{"formula": "C (P63/mmc, monolayer, graphene monolayer): G- mode shift rate per % uniaxial tensile strain (not pressure)", "source": "measured", "value [cm-1/%]": -31.4}
{"formula": "P (Cmce, few layer, 10.4 nm, orthorhombic black phosphorus (A17), 300 K): uniaxial strain coefficient (not pressure) of B2g mode, tensile strain near zigzag (flake 2)", "source": "measured", "value [cm-1/%]": -2.3}